Values from experiment

According to lab measurements, BaGa2As2 (P21/c) has a unit cell of a = 7.495 Å.
According to lab measurements, Co3Sn1.1In0.9S2 (R-3m) has a unit cell of a = 5.322 Å, c = 13.442 Å.
In the laboratory, Mg1.5Fe0.5SiO4 (Imma) shows a unit cell of a = 5.717 Å, b = 11.506 Å, c = 8.299 Å.
According to lab measurements, LiAlSi2O6 (C2/c, 297 K) has a unit cell of 9.73 Å³ per atom.
According to lab measurements, In3Ni2 (P-3m1) has a unit cell of a = 4.387 Å, c = 5.295 Å, 17.65 Å³ per atom.
According to lab measurements, Tl2Cd2S3O12 (P213, 295 K) has a unit cell of a = 10.421 Å, 14.89 Å³ per atom.
According to lab measurements, EuCu2Sb2 (P4/nmm) has a unit cell of a = 4.504 Å, c = 10.824 Å.
In the laboratory, TlFeC3NO4 (P213) shows a unit cell of a = 8.853 Å, 17.35 Å³ per atom.
According to lab measurements, TiCo2Sn (Fm-3m) has a unit cell of a = 6.076 Å, 14.02 Å³ per atom.
According to lab measurements, Pr3GePO9 (P21/c) has a unit cell of 13.76 Å³ per atom.
According to lab measurements, Co0.2Mn0.8B (Pnma) has a unit cell of a = 5.54 Å, b = 2.97 Å, c = 4.12 Å.
In the laboratory, LiMnO2 (Pmmn, powder, 12 K) shows a unit cell of a = 2.806 Å, b = 4.55 Å, c = 5.747 Å.
According to lab measurements, ScPtIn (P-62m) has a unit cell of a = 7.546 Å, c = 3.483 Å.
According to lab measurements, RbCoC4O4 (C2/c) has a unit cell of 19.09 Å³ per atom.
According to lab measurements, Mn2Sb2Te5 (P-3m1) has a unit cell of a = 4.253 Å.
In the laboratory, KCu4S3 (P4/mmm) shows a unit cell of c = 9.262 Å.
According to lab measurements, Cs2Ca2Be3F12 (P213) has a unit cell of a = 10.672 Å, 15.99 Å³ per atom.
In the laboratory, C14H18CoN2O5 (P1, 296 K) shows a unit cell of 10.09 Å³ per atom.
According to lab measurements, NbSb2 (C2/m, polycrystal, 295 K) has a unit cell of a = 10.237 Å, b = 3.631 Å, c = 8.331 Å.
In the laboratory, MnSn(BO3)2 (R-3, powder, 300 K) shows a unit cell of a = 4.768 Å, c = 15.312 Å.
According to lab measurements, UCoGa (P-62m, 295 K) has a unit cell of c = 3.933 Å.
According to lab measurements, NaAlSi2O6 (C2/c, 297 K) has a unit cell of 10.05 Å³ per atom.
In the laboratory, K2SnTe3 (Cmce, 170 K) shows a unit cell of a = 23.151 Å, b = 8.628 Å, c = 8.654 Å, 36.01 Å³ per atom.
In the laboratory, HfZr(SiO4)2 (I41/amd) shows a unit cell of a = 6.588 Å, c = 5.972 Å.